| Crystal | $E_g$ (eV) |
|---|---|
| LaBr₃ | 5.3 |
| TlPb₂Br₃I₂ | 2.53 |